formula & method & unit cell \\
\hline
C5H8O5N12 (P-1, 296 K) & experiment & 9.91 Å³ per atom \\